Measured properties

composition & method & value [muB] \\
\hline
MnGeO3 (C2/c, powder, 4 K): Ordered moment per Mn atom at 4 K in antiferromagnetic monoclinic (C2/c) MnGeO3, with the M1 and M2 sites constrained to be equal (k = 0, magnetic group C2'/c, collinear spins in the a-c plane, antiparallel within and between the M1 chains) & experiment & 4.29 \\
MnAsRh (P-62m): Size of the ordered moment per Rh atom in the canted state between 158 and 196 K, directed opposite to the ferromagnetic c component of the Mn moments & experiment & 0.2 \\